The energy gap is 1.3 eV for CeTmS₃, 1.07 eV for Cu2GeS0.6Se2.4, 1.3 eV for CeYbS₃, 1.99 eV for CsTaGeS₅, 0.33 eV for PbTe0.5Se0.35S0.15 and 2.4 eV for BaSnS₂.